For HfSiS, the bandgap is zero.

PrRh2Si2 has no bandgap: it is a metal.

What is the bandgap of UPd2Si2? It has none, as it is a metal.

The bandgap of Cu2SiS3 (2.56 eV) is narrower than that of Na2Ga2SiS6 (3.93 eV).

The valence and conduction bands of LaN5Si3 are separated by around 4.5 eV.

What is the bandgap of YSi2? It has none, as it is a metal.

For Ce4Si3S12, Eg = 2.38 eV.

Going from Tl4SiSe4 to SiP, the bandgap rises from 1.7 eV to 1.71 eV.